The bandgap is 3.65 eV for Cs2NaYI6, 1.1 eV for Na3Sb, 3.69 eV for NaEr(MoO4)2 and 4.5 eV for NaYbO2.